Another example is NaBr, with a band gap of around 7.5 eV. Cs2SnCl5.11Br0.89 has a band gap of around 4.42 eV. Bi₂BrIO₂ is a semiconductor with a band gap of approximately 1.86 eV. Another example is Cs3(Sb0.43Bi0.57)2Br9, with a band gap of 2.11 eV. CsPbBr1.8Cl1.2 has a wider band gap (2.53 eV) than BiSeBr (1.5 eV). RbPb₂Br₄I is characterized by a band gap of 2.94 eV. HgIBr has a band gap of 2.7 eV. The band gap of Bi₄BrI₃O₄ is around 1.78 eV. Rb₃Bi₂Br₉ possesses a band gap of approximately 2.62 eV.